According to lab measurements, NaCu2H3(SO5)2 (C2/m, at 589 nm, greatest principal value) has a refractive index of 1.714.